Laboratory data

## CeNi1.712As2 (I4/mmm)
Measured results
unit cell: a = 4.081 Å, c = 9.884 Å